Cu2SrSiS4
Bandgap: 3.04 eV

SrAlSiH
Bandgap: 0.63 eV